Strontium magnesium disilicate's band gap is about 7.0 eV.

Another example is zirconium orthosilicate (ZrSiO4), with a band gap of 6.5 eV.

What is the band gap of CeIrSi3? It has none, as it is a metal.

$E_g$(KPAuSe3) = 1.93 eV.

Ag2SnSe3 is a semiconductor with a band gap of approximately 0.81 eV.

Cs6Sn2Se4(PSe5)2 is a semiconductor whose band gap is about 2.09 eV.

The band gap of rhodium diselenide (0.6 eV) is narrower than that of Ga2GeSnSe6 (1.98 eV).

With a band gap of around 3.72 eV, silver(I) selenite (Ag2SeO3) is a wide-gap material.

For YCuOSe, $E_g$ = 2.58 eV.